Consider V₂Zn₃O₈, which has a band gap of 2.96 eV. OsV₃ is metallic, so its band gap is 0 eV.